| Material | Eg (eV) |
|---|---|
| YCuTe2 | 0.6 |
| lanthanum orthotellurate (La2TeO6) | 4.3 |